Cu4Al3 is a metal, with no forbidden gap.

Li5AlSe4 exhibits a forbidden gap of approximately 3.65 eV.

Lithium aluminum selenide (LiAlSe2) (E_g = 3.6 eV) is a wide-gap material.

Take the forbidden gap of lutetium aluminium garnet (Lu3Al5O12) to be 7.0 eV.

E_g(AgAlSnSe4) = 1.85 eV.

MnAl6 has no forbidden gap: it is a metal.

Al4SiC4 possesses a forbidden gap of 2.5 eV.

With a forbidden gap of 4.5 eV, CALGO (CaGdAlO4) is a wide-gap material.

Nb3Al2N is a metal, with no forbidden gap.

FeGa2.724Al0.276 is known to have a forbidden gap of 0.42 eV.